Values from experiment

- C2IO (P43212): unit cell (experimental) a = 5.997 Å, c = 39.191 Å, 22.02 Å³ per atom
- Zr2CuSb3 (P-4m2): unit cell (experimental) a = 3.94 Å, c = 8.697 Å, 22.51 Å³ per atom